Band gap
- AgInS2 (chalcopyrite): 1.9 eV
- TlBiP2S6: 1.81 eV
- SnC2(SN)2: 3.37 eV
- SnS0.8Se1.2: 1.53 eV
- BaAu2S2: 2.49 eV
- HgTlS2: 1.28 eV